Table 7. Band gap of some solids
Material	E_g (eV)
CuPb13Sb7S24	1.44
GaS	2.5
Mn3As2H26S8N10	2.46
HgSO4	4.13